NiO (R-3m, polycrystal, 298 K) | measured | linear thermal expansion coefficient 9.98 10⁻⁶/K
SrBPO5 (P3221, along c, 323 to 573 K) | measured | linear thermal expansion coefficient 7.81 10⁻⁶/K
MgSiO3 (Pnma, 298 to 381 K) | measured | linear thermal expansion coefficient 7.33 10⁻⁶/K
CuGaSe2 (I-42d, along c, 295 K) | measured | linear thermal expansion coefficient 5.2 10⁻⁶/K